Table 9. Forbidden gap of some solids
Material	E_g (eV)
CrTaO4	2.82
TaFeSb	0.53
ZnTa2O6	4.36
Ta2C	0
TaSe3	0
MnTa4S8	0